Cs2AgBr2I
Band gap: 3.53 eV

Cs3Bi0.8Sb1.2Br9
Band gap: 2.45 eV

CuAlBrCl3
Band gap: 4.39 eV

NiBr2
Band gap: 3.5 eV